Nb0.78Ta0.22CuO3's bandgap is 1.97 eV. Bi2GaNbO7 is known to have a bandgap of around 2.75 eV. Nb2Be17 is a metal, with no bandgap. Nb5Si3 has a bandgap of 0 eV. It is a metal. Nb2O5's bandgap is 3.4 eV. The conduction band of GaNb4S8 lies 0.13 eV above its valence band.